Pb3SeO5 (Cmc21, 296 K) | measured | unit cell a = 10.52 Å, b = 10.72 Å, c = 5.75 Å, 18.0 Å³ per atom
CeAlGe (I41md, LaPtSi-type tetragonal, 250 K) | measured | unit cell a = 4.29 Å, c = 14.75 Å